Some typical values of the band-gap energy are 0 eV for EuFe2As2, 2.23 eV for NaAsS2, 0 eV for VAs and 1.45 eV for Ba2As2Se5.